Table 1. Band gap of some solids
Material	$E_g$ (eV)
TiNi2Sn	0
GeIrTi	0
CsTi0.5W1.5O6	3.5
bismuth tetratitanate	3.24
Rb1.54Cu0.77Ti7.23O16	2.35
Ti0.995Cu0.005O2	3.17
BaLa2Ti3O10	3.33
Ti75Ta25	0
Ti0.995V0.005O2	3.21
Zr0.8Ti0.2S3	1.65